For strontium yttrium niobate (Sr2YNbO6), the band gap is approximately 3.9 eV. Y2AlGe3 is metallic, so its band gap is 0 eV. Y3Co is a metal, with no band gap. Consider Y4O4Se2.83, which has a band gap of around 1.28 eV. Consider yttrium orthotantalate, which has a band gap of around 5.1 eV. Consider YRuO3, which has a band gap of around 0.07 eV. Pt2Si2Y is metallic, so its band gap is 0 eV. Y4Si3S12's band gap is about 2.5 eV. The band gap of YSO is approximately 6.69 eV. YIn3 is a metal ($E_g$ = 0 eV).